How wide is the energy gap in Sr(ZnN)2? It's 1.6 eV. For neptunium nitride, the energy gap is zero. $E_g$(magnesium tin nitride) = 2.3 eV. Lutetium mononitride (LuN) possesses an energy gap of 1.6 eV. Copper tetracyanonickelate's energy gap is 2.7 eV. The energy gap in C4H8N2O3 amounts to approximately 4.95 eV. How wide is the energy gap in NH4H2PO4? It's around 6.8 eV. Zn2NCl is characterized by an energy gap of 3.21 eV. For C5H6IN3O2, the energy gap is 2.53 eV. The conduction band of magnesium silicon nitride (MgSiN2) lies around 5.6 eV above its valence band.